Table 9. Bandgap of some solids
Material	Eg (eV)
chromium trioxide	2.0
manganese chromite (MnCr₂O₄)	2.5
chromium silicon tritelluride (CrSiTe₃)	0.4
mercury thiochromite (HgCr₂S₄)	1.4
Cr₃Os	0
chromic sulfide	0.9